Reported measurements

[measured] InCuSe2 (I-42d): Slope dc/dx of the lattice constant c with the fraction x of In replaced by Ga in CuIn1-xGaxSe2, linear fit over x = 0 to 1 from c = 11.600 A at x = 0; negative means the lattice shrinks with Ga: value = -0.554 A per unit x
[measured] Al4Bi2O9 (Pbam, powder): Slope da/dx of the lattice constant a with the nominal fraction x of Al replaced by Ga in Bi2(GaxAl1-x)4O9, from a linear fit over x = 0 to 1 with intercept 7.7194 A (positive means expansion; Ga enters both the 4-fold and 6-fold sites, preferring the 4-fold): value = 0.209 A per unit x
[measured] InTe (I4/mcm, polycrystal): Slope dc/dx of the tetragonal lattice constant c with the fraction x of Te replaced by Se in InTe1-xSex, from a linear fit over x = 0 to 0.5 with c = 7.1452 A at x = 0 (negative: c shrinks as Se is added): value = -0.381 A per unit x
[measured] HgTe (F-43m, 298 K): Slope da/dx of the cubic lattice constant of zinc-blende Hg1-xZnxTe with the fraction x of Hg replaced by Zn, at 298 K, from a linear relation starting at 6.461 A for HgTe; negative means the lattice shrinks as Zn is added (about 0.0036 A per 1% of Hg replaced): value = -0.36 A per unit x